strontium orthovanadate (Sr3V2O8)
Forbidden gap: 3.75 eV

Cu6Si6O24H12
Forbidden gap: 3.8 eV

sodium metatantalate (NaTaO3)
Forbidden gap: 4.0 eV

praseodymium orthovanadate
Forbidden gap: 3.06 eV

bismuth cobaltite
Forbidden gap: 1.7 eV

beryllium silicate (Be2SiO4)
Forbidden gap: 8.5 eV